RhZr has a band gap of 0 eV. It is a metal. What is the band gap of RhP2? It is 1.0 eV.